Table 1. Band gap of some solids
Material	$E_g$ (eV)
lead magnoniobate (Pb₃MgNb₂O₉)	3.41
barium iridate (BaIrO₃)	0.15